The band gap is 0.89 eV for Cu0.55Ag0.4InTe2 and 2.43 eV for K2Ag2Sn2S6.